Band gap
- Mg2Ge0.8Si0.2: 0.71 eV
- SrSiN₂: 4.2 eV
- lutetium orthosilicate (Lu₂SiO₅): 6.6 eV
- CeIr₂Si₂: 0 eV
- silicon diphosphide (SiP₂): 2.0 eV
- Ag₂BaSiSe₄: 1.83 eV